The forbidden gap is 0 eV for LaNiBN, 2.02 eV for Ni0.5Zn0.5Fe2O4, 0.27 eV for tantalum nickel sulfide and 6.2 eV for potassium nickel trifluoride (KNiF3).